{"formula": "CrVO4 (Cmcm, powder, orthorhombic CrVO4-type (phase III), 300 K): B1g nu3 stretching at 669 cm-1", "source": "measured", "value [cm-1/GPa]": 6.8}
{"formula": "Cd(GaS2)2 (I-4, 295 K): Zero-pressure slope with hydrostatic pressure of the E Raman mode at 85.5 cm-1, linear term of a quadratic fit; positive means stiffening on compression", "source": "measured", "value [cm-1/GPa]": 0.4}
{"formula": "GdMnO3 (Pnma, powder, orthorhombic perovskite, 300 K): B2g mode at 522 cm-1, 0-20 GPa", "source": "measured", "value [cm-1/GPa]": 1.88}
{"formula": "YVO4 (I41/amd): Pressure coefficient dω/dP of the Eg Raman mode at 260.5 cm-1 in zircon-type YVO4 under hydrostatic pressure (positive: stiffens on compression)", "source": "measured", "value [cm-1/GPa]": 5.62}
{"formula": "BiTeCl (P63mc, hexagonal layered low-pressure phase): E2 (third), linear coefficient at zero pressure", "source": "measured", "value [cm-1/GPa]": 4.6}
{"formula": "CuFeO2 (R-3m, rhombohedral delafossite): A1g, linear term of quadratic fit in phase I", "source": "measured", "value [cm-1/GPa]": 4.72}
{"formula": "CdAl2S4 (I-4): Linear pressure coefficient dω/dP at zero pressure (quadratic fit) of the E(LO) Raman mode at 266 cm-1; positive means it stiffens under hydrostatic compression", "source": "measured", "value [cm-1/GPa]": 5.86}
{"formula": "ZnGa2Se4 (I-42m, defect stannite, 300 K): B1 symmetry, second mode, linear coefficient", "source": "measured", "value [cm-1/GPa]": 2.76}
{"formula": "Cs2PtCl6 (Fm-3m, powder): Shift per GPa of hydrostatic pressure of the Raman mode at 171 cm-1 (at zero pressure), linear fit over 0 to 5.59 GPa; positive means the wavenumber rises on compression", "source": "measured", "value [cm-1/GPa]": 2.02}
{"formula": "ZrSiO4 (I41/a, polycrystal): Hydrostatic pressure slope of the reidite Ag Raman mode at 326.4 cm-1 (ambient), linear fit above 10 GPa at room temperature; positive means stiffening under compression", "source": "measured", "value [cm-1/GPa]": 0.65}
{"formula": "BaMoO4 (I41/a, powder): Pressure slope dω/dP of the highest Raman mode of scheelite BaMoO4, the Ag (ν1) symmetric MoO4 stretch, under hydrostatic pressure up to about 5.8 GPa (positive: stiffens on compression)", "source": "measured", "value [cm-1/GPa]": 3.66}
{"formula": "HgCr2S4 (Fd-3m, cubic normal spinel, 300 K): T1u infrared mode (1), highest-frequency TO mode", "source": "measured", "value [cm-1/GPa]": 5.25}
{"formula": "BP (F-43m, zinc blende, 300 K): LO at Gamma, d(omega)/dP at zero pressure", "source": "measured", "value [cm-1/GPa]": 5.38}
{"formula": "CuWO4 (P-1): Pressure coefficient of the highest Raman mode (Ag W-O stretch, 905.9 cm-1 at 1 bar) of triclinic CuWO4; positive means the mode stiffens under compression", "source": "measured", "value [cm-1/GPa]": 3.54}
{"formula": "ZnO (P63mc, wurtzite, 300 K): A1 LO-TO splitting, linear coefficient", "source": "measured", "value [cm-1/GPa]": -0.36}
{"formula": "TiO2 (P42/mnm, doped, rutile, 10 K): O-D stretch of interstitial D+, uniaxial stress tensor component parallel to the O-D bond", "source": "measured", "value [cm-1/GPa]": -42}